Measured properties

- Fe4MnGe3 (P63/mmc): unit cell (experimental) a = 4.02 Å, c = 5.06 Å
- Ba0.83K0.17Fe2As2 (I4/mmm, 295 K): unit cell (experimental) a = 3.95 Å, c = 13.13 Å
- NaFe1.7As2 (I4/mmm): unit cell (experimental) a = 3.82 Å, c = 12.34 Å
- Ti2SnC (P63/mmc, powder, 211 MAX phase, hexagonal, 300 K): unit cell (experimental) a = 3.16 Å, c = 13.69 Å
- BaAgAs (P63/mmc): unit cell (experimental) c = 8.9 Å
- MnCN10H6 (P21/c, 173 K): unit cell (experimental) 11.0 Å³ per atom
- RbMoF6 (R-3, powder): unit cell (experimental) a = 7.63 Å
- As4Pb8Cl6O11 (P21/c): unit cell (experimental) 22.1 Å³ per atom
- MoS2 (P63/mmc, 300 K): unit cell (experimental) a = 3.16 Å
- CeCu5Au (Pnma): unit cell (experimental) a = 8.25 Å, b = 5.09 Å, c = 10.37 Å, 15.5 Å³ per atom
- Ca2ZnGe2O7 (P-421m): unit cell (experimental) a = 7.95 Å, c = 5.19 Å, 13.7 Å³ per atom
- C13H14N2O (P21/c, 243 K): unit cell (experimental) 9.3 Å³ per atom
- Ba2YCu3O7 (Pmmm): unit cell (experimental) a = 3.81 Å, b = 3.88 Å, c = 11.63 Å, 13.2 Å³ per atom
- La0.95Nd0.05Ta7O19 (P-6c2, 293 K): unit cell (experimental) a = 6.24 Å, c = 20 Å
- TlCr5S8 (C2/m): unit cell (experimental) a = 17.77 Å, b = 3.43 Å, c = 8.59 Å
- UTeAs (I4/mmm, powder): unit cell (experimental) a = 4.15 Å, c = 17.26 Å